Gadolinium orthoaluminate (GdAlO₃) exhibits a gap of 7.08 eV. Take the gap of Gd₂SO₂ to be 4.6 eV. Take the gap of gadolinium ferrite to be approximately 2.21 eV. Gadolinium orthoniobate (GdNbO₄) ($E_g$ = 4.93 eV) is a wide-gap material.